Band gap
- U3Sb4Co3: 0 eV
- SrFe4Sb12: 0 eV
- copper manganese antimonide: 0 eV
- Sr(SbO3)2: 5.0 eV
- ZrIrSb: 1.9 eV
- La4InSbS9: 2.07 eV